LaNiO3 has a band gap of 0 eV. It is a metal.

For LaZn3P3, the band gap is approximately 0.4 eV.

KLaGeS4 exhibits a band gap of 3.4 eV.

La5Ti2CuS5O7's band gap is 1.9 eV.

LaCo2P2 is a metal (Eg = 0 eV).

Rh3La7 has no band gap: it is a metal.